MnP₄ (C2/c)
Band gap: 0.28 eV

nickel phosphorus trisulfide (NiPS₃)
Band gap: 1.6 eV

CeRu₄P₁₂
Band gap: 0.08 eV

KSrPS₄
Band gap: 3.92 eV